Bandgap
- LaPdSi3: 0 eV
- LaInPt: 0 eV
- LaNiBN: 0 eV
- LaIrGe3: 0 eV
- lithium indium ditelluride: 1.5 eV
- K0.8Ti1.73Li0.27O4: 3.79 eV